The band gap of Y6Si2.5S14 is 2.4 eV. BaHf0.54Zr0.46S3 has a 1.94 eV band gap. $E_g$(thallium bismuth sulfide (TlBiS2)) = 0.4 eV. Indium(II) sulfide (InS) is a semiconductor with a band gap of 1.9 eV. With a band gap of around 2.3 eV, Rb6(PS5)(P2S10) is a semiconductor. The band gap in AgHgPS4 amounts to 2.63 eV. The band gap of nickel disulfide is around 0.27 eV. With a band gap of approximately 2.36 eV, K2Sn2S5 is a semiconductor. The band gap in LaFS0.81Se0.19 amounts to around 2.53 eV. $E_g$(Na2Ga2SiS6) = 3.93 eV.